| Crystal | Energy gap (eV) |
|---|---|
| nickel(II) oxide | 3.85 |
| SnPbO3 | 2.8 |
| Ba5Ta4O15 | 3.9 |
| uranium trioxide | 2.3 |